The forbidden gap in K₃Ta₃Si₂O₁₃ amounts to around 4.1 eV. For Na₂Ga₂SiS₆, the forbidden gap is about 3.93 eV. The forbidden gap is 6.69 eV in Y₂SiO₅, against 3.27 eV in Na₂In₂SiS₆.